NbNi₂Ga is a metal (E_g = 0 eV). CdGaInS₄ possesses an energy gap of 2.58 eV. For LiGaS₂, the energy gap is 4.15 eV. For UPtGa₅, the energy gap is zero. The energy gap of Mn₂Ga is 0 eV, as it is metallic. For PbGa₂S₄, the energy gap is around 2.38 eV.